The accepted value for the band gap of beryllium aluminium silicate (Be₃Al₂Si₆O₁₈) is about 8.9 eV.

Calcium pyroantimonate (Ca₂Sb₂O₇) exhibits a band gap of 4.02 eV.

It takes around 2.91 eV to lift an electron across the band gap of Ti0.9375V0.0625O2.

The band gap in Lu0.5Dy0.5VO4 amounts to 3.64 eV.

Take the band gap of YbV₂BiO₈ to be 2.6 eV.

Eg(diarsenic trioxide) = 4.0 eV.

Consider hexavanadium tridecaoxide, which has a band gap of 0.12 eV.

Take the band gap of NdNiO₃ to be around 0.2 eV.

Lutetium gallium garnet (Lu₃Ga₅O₁₂) is characterized by a band gap of 5.53 eV.

How wide is the band gap in Bi₂MoO₆? It's 2.7 eV.